Reported measurements

formula, source, value [GPa]
"ZrSiO4 (I41/amd, 296 K): Linear modulus of the c axis under hydrostatic pressure, -c dP/dc at zero pressure, from a third-order Birch-Murnaghan fit up to 8.47 GPa at room temperature (positive: c shrinks)", measured, 1039
"Zr (P63/mmc, polycrystal): Resistance of the cell volume of hcp Zr to hydrostatic pressure, -V dP/dV at zero pressure (bulk modulus; positive: the cell shrinks), from a third-order Birch-Murnaghan fit with V0 = 46.669 A^3 and pressure derivative 2.63", measured, 86.9
"SrFeO2 (P4/mmm, powder, infinite-layer tetragonal): isostructural transition with contraction of a", measured, 30
"Bi (R-3m): Pressure at which Bi turns bcc (Bi-V) on static compression of a foil in neon; the transition is from the intermediate host-guest phase Bi-III, not directly from R-3m", measured, 8.73
"HgBr (I4/mmm, 295 K): Hydrostatic (not uniaxial) pressure at which tetragonal I4/mmm Hg2Br2 turns into its orthorhombic ferroelastic phase (D2h^17, doubled cell) at room temperature, from the Raman soft mode", measured, 0.3
"BaTiO3 (Amm2, perovskite, tetragonal to orthorhombic, 0 K): tetragonal-orthorhombic transition pressure extrapolated to Tc = 0 K", measured, 6
"Al2SiO5 (Pnma): Zero-pressure axial modulus K of sillimanite's 7.67 Å axis (b in Pbnm, a in Pnma) under hydrostatic pressure to 8.5 GPa, from a Birch-Murnaghan fit to the cubed length (K' = 5.1); the axis shortens by the fraction 1/(3K) per GPa", measured, 113.1
"BaMoO4 (I41/a, powder): Zero-pressure bulk modulus B0 = -V dP/dV of scheelite BaMoO4, from volume against hydrostatic pressure up to about 5.8 GPa (second-order Birch-Murnaghan fit, B' fixed at 4)", measured, 56
"CaMoO4 (I41/a, powder): Zero-pressure bulk modulus B0 = -V dP/dV of scheelite CaMoO4, from the fall of its cell volume under pressure", measured, 82
"B6P (R-3m, powder, 300 K): Resistance of the cell volume to hydrostatic pressure, -V dP/dV at zero pressure (isothermal bulk modulus B0), from a Murnaghan fit to 300 K volumes up to 26 GPa, with B0' = 5.5(12); uncertainty 11 GPa", measured, 192
"LiAlO2 (P41212): Static pressure at which tetrahedral gamma-LiAlO2 (P41212) is observed to convert to the denser octahedral delta phase (I41/amd); a formation pressure on compression, not an equilibrium boundary", measured, 4
"ThO2 (Fm-3m, 295 K): Lower end of the 20 to 30 GPa pressure range in which ThO2 transforms from fluorite to the cotunnite (Pnma) structure at room temperature", measured, 20
"Bi (R-3m): Pressure above which the bcc phase of Bi (Bi-V) is stable at room temperature; it is reached from R-3m Bi through intermediate high-pressure phases, not directly", measured, 7.7
"In2O3 (Ia-3, powder): Onset pressure of the transition from cubic Ia-3 to Rh2O3(II)-type Pbcn In2O3 on compression at room temperature in helium, 35.1 GPa (complete above 46 GPa; onset 31 GPa in methanol-ethanol-water). The transition is kinetically hindered, so this is an upper bound on the equilibrium pressure", measured, 35.1
"SnO (P4/nmm, powder, tetragonal alpha-PbO type): insulator-metal transition without structural change", measured, 6
Nb3Al (Pm-3n): Bulk modulus B = -V dP/dV of cubic A15 Nb3Al from its measured compression under pressure (positive: the cell volume shrinks as pressure rises), measured, 177